The band gap of GaP (2.26 eV) is narrower than that of Ga(IO₃)₃ (3.94 eV).